| Crystal | Eg (eV) |
|---|---|
| LaSeF (P4/nmm) | 2.2 |
| ZnSe0.5Te0.5 | 2.3 |